ScGa₃
Band gap: 0 eV

Na₆ZnSe₄
Band gap: 3.0 eV

Ba2As1.25Bi0.75Se5
Band gap: 1.37 eV

Sc₂Se₃
Band gap: 2.13 eV

SnS1.25Se0.75
Band gap: 1.71 eV

Ba3Sn0.87Bi2.13Se8
Band gap: 0.79 eV

LiH₃(SeO₃)₂
Band gap: 4.9 eV

As₂Se₃
Band gap: 2.1 eV

Cu₃SbSe₄
Band gap: 0.31 eV

Tl₆SeI₄
Band gap: 1.86 eV